The gap of ferrous chromite (FeCr₂O₄) is around 2.5 eV. Copper iron tin sulphide (Cu₂FeSnS₄) has a 1.5 eV gap.